{"formula": "Sr2MgSi2O7 (P-421m)", "source": "experimental", "Eu2+ Stokes shift [eV]": 0.19}